SnSe0.9Te0.1 ($E_g$ = 0.76 eV) is a semiconductor. What is the band gap of Bi₂TeSe₂? It is 0.25 eV. Consider Pb0.975Na0.025Se0.5S0.25Te0.25, which has a band gap of 0.28 eV. The band gap in Cd0.2595Hg0.7405Te amounts to about 0.16 eV. Cerium sesquitelluride (Ce₂Te₃)'s band gap is 1.2 eV. The conduction band of Tl₂SnTe₅ lies 0.25 eV above its valence band. The band gap of Tl₂TeI₆ is 1.47 eV. Sc₆NiTe₂ is a metal, with no band gap. With a band gap of around 0.7 eV, samarium(III) telluride (Sm₂Te₃) is a semiconductor. The band gap in Cd0.2945Hg0.7055Te amounts to around 0.22 eV.